Take the forbidden gap of HgCr2Se4 to be around 0.84 eV.

HgMg3 is metallic, so its forbidden gap is 0 eV.

Hg2Na is a metal, with no forbidden gap.

The accepted value for the forbidden gap of HgGa2S4 is 2.84 eV.

KHg is metallic, so its forbidden gap is 0 eV.

Hg0.316Cd0.684Se is known to have a forbidden gap of about 1.03 eV.